Reported measurements

LiTi2O4 (Fd-3m, powder): Approximate solubility limit of Li vacancies in delithiated spinel Li1-xTi2O4: the deficiency x above which it separates into two phases, the two-phase region extending to x of about 0.7 by measurement -> value 0.15 Li vacancies per formula unit